niobium(V) iodide
Energy gap: 1.0 eV

AgI (wurtzite)
Energy gap: 3.0 eV

BaPd(IO3)4
Energy gap: 1.97 eV

Bi2BrIO2
Energy gap: 1.86 eV